- MoPONCl6 (P21/c): unit cell (measured) 25.09 Å³ per atom
- Cu6Hg3As4S12 (R3): unit cell (measured) a = 13.75 Å, c = 9.36 Å, 20.43 Å³ per atom
- C10H7N3 (P-1, 293 K): unit cell (measured) 10.56 Å³ per atom
- Tl4CdI6 (P4/mnc, 293 K): unit cell (measured) a = 9.232 Å, c = 9.601 Å, 37.20 Å³ per atom
- Sr5NbN5 (Pbcm): unit cell (measured) a = 6.466 Å, b = 17.925 Å, c = 7.298 Å, 19.22 Å³ per atom
- K2Mg(CO3)2 (R-3m, powder, 298 K): unit cell (measured) a = 5.155 Å, c = 17.31 Å
- Na1.95Ca1.05CdSb2 (Pmc21, 170 K): unit cell (measured) b = 9.083 Å
- BF3 (P-1): unit cell (measured) 14.54 Å³ per atom
- C7H9N7 (P-1, 296 K): unit cell (measured) a = 3.916 Å, b = 9.715 Å, c = 12.572 Å
- Al1.52Ga0.48O3 (R-3c): unit cell (measured) a = 4.816 Å
- AgSbTe2 (Fm-3m, powder, rocksalt (B1), disordered Ag/Sb, 300 K): unit cell (measured) a = 6.078 Å
- Pr0.90Fe4Sb12.00 (Im-3): unit cell (measured) a = 9.138 Å